Consider barium borate (BaB2O4), which has a forbidden gap of 6.2 eV.

BaCoSO is a semiconductor with a forbidden gap of approximately 1.3 eV.

BaPS3's forbidden gap is 4.3 eV.

Barium monosulfide (BaS)'s forbidden gap is 3.8 eV.

The forbidden gap of Ba0.4Sr0.6Nb2O6 is 3.35 eV.

With a forbidden gap of approximately 3.8 eV, Ba5Nb4O15 is a wide-gap material.

The accepted value for the forbidden gap of Ba2MgMoO6 is approximately 2.7 eV.

For Ba2Bi3, the forbidden gap is zero.

BaHf0.365Zr0.635S3 is known to have a forbidden gap of about 1.89 eV.

For BaCuSeF, $E_g$ = 3.0 eV.